The band gap of CsSnIBr2 is about 1.65 eV. BaBrF possesses a band gap of around 8.3 eV. The band gap in Nb3Br8 amounts to about 0.37 eV. Another example is RbBr, with a band gap of about 7.4 eV. The band gap of Cs2SnI3Br3 (1.43 eV) is narrower than that of Cs2SnBr4.25Cl1.75 (3.33 eV).